What is the band gap of LaPd₃? It has none, as it is a metal.

Pd0.5Co0.5 is a metal (Eg = 0 eV).

For FePd₃, the band gap is zero.

LiPd₂Ge has no band gap: it is a metal.

Y₃Pd is a metal, with no band gap.

Pd₅Te has a band gap of 0 eV. It is a metal.